Measured properties

Task: give the experimental result for Ge2Sb2Te5 (P-3m1).
Answer: highest zone-centre phonon 176 cm⁻¹